UNi2Ga has no band gap: it is a metal. UAsTe is a metallic conductor, and has no band gap. AlNiU has no band gap: it is a metal. What is the band gap of U3Ni3Sb4? It is 0.27 eV.